UCu5 has no band gap: it is a metal. UGa2 has a band gap of 0 eV. It is a metal. Uranium diantimonide has a band gap of 0 eV. It is a metal. What is the band gap of U3Ni3Sb4? It is 0.27 eV.